The gap is 2.7 eV for NbCl₅, 4.88 eV for PbCl₂, 3.59 eV for Cs2SnCl2.97Br3.03, 9.4 eV for LiCl, 3.35 eV for CoCl₂ and 7.5 eV for SrCl₂.